compound & method & value [at.% W] \\
\hline
SiMo3 (Pm-3n): Approximate critical W content (about 10 at.%) beyond which the A15 structure of Mo3Si was found by experiment to become unstable when W is substituted for Mo; adding W destabilises the phase & experiment & 10 \\
TiCo (Pm-3m, polycrystal, 1473 K): Maximum solubility of W in B2 TiCo at 1473 K, approximate, in per cent of all atoms (saturated phase Co56.0Ti40.9W3.1, in equilibrium with bcc W and Co2Ti) & experiment & 3.1 \\